How wide is the bandgap in CsLi0.2W1.8O6? It's 3.5 eV. Stannic oxide is a wide-gap material. Its bandgap is approximately 3.6 eV. SrNb2V2O11 is known to have a bandgap of 2.01 eV. ThTeO is a semiconductor whose bandgap is 1.45 eV. KAl0.33Te1.67O6 is a semiconductor. Its bandgap is 2.05 eV. Ba3Si6O12N2 is known to have a bandgap of 5.25 eV.